UAu2Si2 (I4/mmm, at 2 K, by neutron diffraction, on a single crystal) by measurement -> direction of the moments along c
MnGeO3 (R-3, by neutron diffraction, on a powder) by measurement -> direction of the moments along c
NaFeO2 (R-3m, at 3.5 K, by neutron diffraction, on a powder) by measurement -> direction of the moments along b
BaMn2Ge2 (I4/mmm, at 2 K, by neutron diffraction, on a polycrystal) by measurement -> direction of the moments along c
HoIr2Si2 (I4/mmm, of the Ho moments, at 2 K, from magnetisation and susceptibility, on a single crystal, for Ho) by measurement -> direction of the moments along c
LuFeO3 (Pnma) by measurement -> direction of the moments along the 5.2 Å axis
TbOs2Si2 (I4/mmm, of the Tb moments, at 1.5 K, by neutron diffraction, for Tb) by measurement -> direction of the moments along c
NdSi2Rh2 (I4/mmm, of the Nd moments, at 4.2 K, by neutron diffraction, on a polycrystal, for Nd) by measurement -> direction of the moments along c
Tb (P63/mmc) by measurement -> direction of the moments in the basal plane